Forbidden gap
- RbPb₂Br₄I: 2.94 eV
- Sn2SbS1.8Se0.2I3: 1.6 eV
- bismuth iodide (BiI₃): 1.7 eV
- Cu₇GeSe₅I: 1.37 eV
- Ba1.8H2.6I: 3.1 eV
- Pb0.9Cd0.1I2: 2.4 eV